Table 1. Band-gap energy of some solids
Material	E_g (eV)
LiBO2	7.56
Bi3TiNbO9	3.1
DyMn2O5	1.78
NbO2	0.88
CoGa2O4	3.55
Bi2OS2	0.99